For Y4S3(Si2O7), the forbidden gap is about 3.6 eV.

YFeO3 is a semiconductor with a forbidden gap of around 2.6 eV.

Y2Ir2O7 is characterized by a forbidden gap of around 0.4 eV.

It takes 4.7 eV to lift an electron across the forbidden gap of Sr2YTaO6.